Laboratory data

BaC2 (I4/mmm, powder) by measurement -> highest zone-centre phonon 1830 cm⁻¹
In0.13Ga0.87As (F-43m, 295 K) by measurement -> highest zone-centre phonon 266 cm⁻¹
ThTi2O6 (C2/m, ceramic, brannerite (monoclinic)) by measurement -> highest zone-centre phonon 765 cm⁻¹
LiNiO2 (R-3m, powder) by measurement -> highest zone-centre phonon 545 cm⁻¹
Pr2CuO4 (I4/mmm, film, T' structure) by measurement -> highest zone-centre phonon 500 cm⁻¹
In0.8Ga0.2As (F-43m) by measurement -> highest zone-centre phonon 250 cm⁻¹
CsPb2Br5 (I4/mcm, body-centered tetragonal, 80 K) by measurement -> highest zone-centre phonon 152 cm⁻¹
Sn0.53Pb0.47Te (Fm-3m, film, 300 K) by measurement -> highest zone-centre phonon 41 cm⁻¹
CdAl2S4 (I-4, at room temperature, by Raman scattering, on a single crystal) by measurement -> highest zone-centre phonon 447 cm⁻¹
BN (F-43m, zinc blende) by measurement -> highest zone-centre phonon 1060 cm⁻¹
CuC2N3 (Cmcm, powder) by measurement -> highest zone-centre phonon 2290 cm⁻¹
Cu4O3 (I41/amd, film) by measurement -> highest zone-centre phonon 651 cm⁻¹
Ba2MgWO6 (Fm-3m, 300 K) by measurement -> highest zone-centre phonon 807 cm⁻¹
Rb3NbO8 (I-42m, powder) by measurement -> highest zone-centre phonon 838 cm⁻¹
Cs3V2I9 (P63/mmc, powder) by measurement -> highest zone-centre phonon 228 cm⁻¹
RbNb(GeO3)3 (P-6c2, powder) by measurement -> highest zone-centre phonon 990 cm⁻¹
LuMnO3 (P63cm) by measurement -> highest zone-centre phonon 689 cm⁻¹
Mg2Sn (Fm-3m, ceramic, antifluorite, 300 K) by measurement -> highest zone-centre phonon 221 cm⁻¹
FeGa3 (P42/mnm, tetragonal, 300 K) by measurement -> highest zone-centre phonon 332 cm⁻¹
CdIn2Te4 (I-42m) by measurement -> highest zone-centre phonon 169 cm⁻¹
Si2H2O3 (R-3, powder) by measurement -> highest zone-centre phonon 2300 cm⁻¹
H2 (P63/mmc) by measurement -> highest zone-centre phonon 4150 cm⁻¹
RbLaNb2O7 (P4/mmm, powder) by measurement -> highest zone-centre phonon 930 cm⁻¹
Al0.12Ga0.38In0.5P (F-43m, 300 K) by measurement -> highest zone-centre phonon 422 cm⁻¹
Na2SO4 (Fddd, thenardite) by measurement -> highest zone-centre phonon 1150 cm⁻¹
Bi2Te2Se (R-3m, ordered tetradymite, quintuple layers Te-Bi-Se-Bi-Te, 10 K) by measurement -> highest zone-centre phonon 155 cm⁻¹
LuVO4 (I41/a) by measurement -> highest zone-centre phonon 830 cm⁻¹
Al2CdS4 (I-4) by measurement -> highest zone-centre phonon 449 cm⁻¹
NdAl3(BO3)4 (R32, powder) by measurement -> highest zone-centre phonon 1370 cm⁻¹
Cs2O2 (Immm, powder) by measurement -> highest zone-centre phonon 742 cm⁻¹
Ca2NaIO6 (P21/c, powder) by measurement -> highest zone-centre phonon 717 cm⁻¹
H5C3N2ClO (P21/c) by measurement -> highest zone-centre phonon 3140 cm⁻¹